For Ca2NiOsO6, the bandgap is 0.33 eV. Sb2Os is a narrow-gap material whose bandgap is about 0.2 eV.